Eg(Ca2SnO4) = 5.05 eV. What is the band gap of CaTa2O6? It is approximately 4.0 eV. With a band gap of approximately 4.4 eV, SrTa2O6 (orthorhombic) is a wide-gap material. The accepted value for the band gap of Ba2ZnCu2(SeO)2 is about 2.22 eV.